The bandgap of Ba2BiInS5 is around 1.55 eV.

SnS1.25Se0.75 is a semiconductor with a bandgap of around 1.71 eV.

Take the bandgap of SnS0.83Se1.17 to be about 1.53 eV.

Li2SnS3 is a semiconductor. Its bandgap is approximately 2.38 eV.

What is the bandgap of Tl2S? It is 1.2 eV.

CuGaS2 has a bandgap of 2.43 eV.